Mg0.8Al0.2B2 (P6/mmm, 295 K) was studied experimentally, and its unit cell equals a = 3.071 Å, c = 3.484 Å.
SeO2 (P42/mbc, 173 K) was studied experimentally, and its unit cell equals a = 8.335 Å, c = 5.06 Å, 14.65 Å³ per atom.
MnSb2 (Pnnm, 295 K) was studied experimentally, and its unit cell equals a = 6.023 Å, b = 6.889 Å, c = 3.324 Å.
Ba2MgB6O12 (R-3, 293 K) was studied experimentally, and its unit cell equals a = 7.094 Å, c = 16.721 Å, 11.57 Å³ per atom.